Cu3PS3Se
Energy gap: 2.06 eV

Cu2PbO2
Energy gap: 1.7 eV

Cu2Ga4Te7
Energy gap: 1.04 eV

CuBr
Energy gap: 2.99 eV

Cu1.85Zn0.66Cd0.44SnS4.1
Energy gap: 1.41 eV

Cu2CdGeS0.8Se3.2
Energy gap: 1.45 eV

Cu2BaSnS4
Energy gap: 1.95 eV

Cu1.10Ga1.09Ge0.91S4
Energy gap: 2.49 eV

Nb8Cu2O21
Energy gap: 1.65 eV

CuGaS2
Energy gap: 2.43 eV